ScTlS2 exhibits a band gap of approximately 1.51 eV.

Tl7Sb2 is a metal, with no band gap.

The accepted value for the band gap of thallium lead triiodide is approximately 2.3 eV.

In0.75Tl0.25 is a metal, with no band gap.

For CsTl0.9Cl3, $E_g$ = 2.5 eV.

What is the band gap of Tl2CdGeSe4? It is around 1.71 eV.